Bi12SiO20
Band gap: 3.25 eV

ThO2
Band gap: 5.75 eV

Cd(SbO3)2
Band gap: 3.48 eV

LuMnO3
Band gap: 1.1 eV